| Material | $E_g$ (eV) |
|---|---|
| Pb2Pd | 0 |
| Pb0.97Sn0.03Se | 0.24 |
| SrPd2As2 | 0 |
| PdP2 | 0.65 |